Band gap
- Ni3Al: 0 eV
- Al0.9In1.1Se3: 2.3 eV
- ZrNi2Al: 0 eV
- ZrAl: 0 eV
- MoAl2: 0 eV
- YbAlB4: 0 eV